NaBrO3 is known to have an energy gap of 4.85 eV. The accepted value for the energy gap of SbSBr is 2.22 eV. Cs2AgSbBr6 is a semiconductor with an energy gap of 1.64 eV. The conduction band of CsPb2Cl0.93Br4.07 lies approximately 3.88 eV above its valence band. It takes approximately 1.65 eV to lift an electron across the energy gap of CsSnIBr2. BiSeBr is characterized by an energy gap of 1.5 eV. The energy gap is 7.4 eV in RbBr, against 3.62 eV in RbPb2Cl2Br3. NbBr5 is characterized by an energy gap of about 2.0 eV. Cs2SnCl5.77Br0.23's energy gap is about 4.63 eV.